MgB2 (P6/mmm, polycrystal): Sc-poor edge of the miscibility gap in Mg1-xScxB2, as nominal x in percent (uncertainty 1): samples between about 2% and 12% Sc separate into a low-Sc and a high-Sc phase | experimental | value 2 % of Mg replaced by Sc